Table 7. Forbidden gap of some solids
Material	Eg (eV)
Co4Sc5Si10	0
Re2Sc	0
ZnSc2S4	2.1
GdScS3	2.1